Reported measurements

H10C2S2I2N4O (Pccn, 120 K) by measurement -> unit cell a = 5.11 Å, b = 16.38 Å, c = 13.32 Å, 13.3 Å³ per atom
LaH15C5Br3O5 (Pna21, 173 K) by measurement -> unit cell a = 12.36 Å, b = 9.97 Å, c = 12.56 Å, 13.3 Å³ per atom